| Compound | Bandgap (eV) |
|---|---|
| LaI₃ | 3.3 |
| Sb₅O₇I | 3.3 |
| Cs₃Cu₂I₅ | 3.8 |
| Tl₄CdI₆ | 2.8 |